Table 6. Band gap of some solids
Material	E_g (eV)
CsNdTa₂O₇	4.4
Nd₂SO₂	4.28
Nd₂S₃	2.65
NdCrO₃	3.1
Ne	21.58
Ni₂P	0
NiMoO₄ (C2/m)	2.2
BaY₂NiO₅	2.3
LuNi₂B₂C	0
RbNi₂Se₂	0